Cu2ZnSn0.1Ge0.9S4 is characterized by a band gap of about 2.2 eV.

Another example is LiCu3TiTe4, with a band gap of around 1.34 eV.

The accepted value for the band gap of ScCuCa0.03O2 is around 3.9 eV.

Ba2Cd2Cu2S5 is a semiconductor. Its band gap is 2.21 eV.

BaCu2Ge0.3Sn0.7Se4 possesses a band gap of approximately 1.57 eV.

CuI is a semiconductor whose band gap is 3.0 eV.